EuIr₂ has a gap of 0 eV. It is a metal.

What is the gap of EuCu₅? It has none, as it is a metal.

EuScCuS₃ (Eg = 1.63 eV) is a semiconductor.

Eg(EuNbO₄) = 4.73 eV.